How wide is the bandgap in NaNbO₃? It's about 3.4 eV.

Another example is Pb₂Ge(SeO₃)₄, with a bandgap of 4.1 eV.

For LuRhO₃, the bandgap is about 2.2 eV.

Consider Lu₂Si₂O₇, which has a bandgap of 7.15 eV.